| Crystal | Band-gap energy (eV) |
|---|---|
| Sr2GeGa2S6O | 3.15 |
| Cu2ZnSn0.3Ge0.7S4 | 1.98 |
| BGGS | 3.26 |
| Ge2Pd2Yb | 0 |
| iron thiogermanate (Fe2GeS4) | 1.36 |
| Cu0.88Ga0.815Ge0.17S2 | 2.15 |
| SrCdGeSe4 | 1.9 |
| Ag4Ge | 0 |
| Ba3GeS5 | 3.0 |
| Zn0.9Ge0.9Ga0.2N2 | 3.05 |